Some typical values of the band gap are 2.3 eV for lead chromate (PbCrO4), 2.8 eV for SnPbO3, 2.14 eV for lead tetroxide, 2.41 eV for CsPbBr2.4Cl0.6, 0.33 eV for PbS0.5Se0.5 and 2.51 eV for Li2PbSiS4.